| Compound | $E_g$ (eV) |
|---|---|
| Lu0.5Er0.5VO4 | 3.68 |
| Lu0.5Sc0.5FeO3 | 1.75 |
| LuPO₄ | 8.27 |
| Lu₂O₃ | 5.5 |